CuAl0.5Ga0.5O2 has a band gap of around 2.84 eV. How wide is the band gap in RuGa2? It's 0.42 eV. It takes about 2.63 eV to lift an electron across the band gap of AgGaSiSe4. NdGaO3 is characterized by a band gap of about 3.8 eV. The valence and conduction bands of GaAs0.4P0.6 are separated by approximately 2.1 eV. The accepted value for the band gap of Ga2Te3 is 1.1 eV. Zn0.24Ga0.76N0.76O0.24's band gap is about 2.78 eV. Another example is Ga0.90In0.10Se, with a band gap of around 1.92 eV. Li0.5Ag0.5GaSe2 exhibits a band gap of around 2.2 eV. The band gap of UNiGa is 0 eV, as it is metallic.